[lab-measured] TiO2 (P42/mnm, film, 300 K): Ferromagnetic moment per Fe atom in rutile with 5% of Ti replaced by Fe, after vacuum annealing at 600 °C, at 300 K and 2000 Oe (nearly constant from 5 to 350 K): value = 0.48 muB per Fe